Laboratory data

By experiment, one obtains for InSb (F-43m) a Knoop hardness of 2.2 GPa.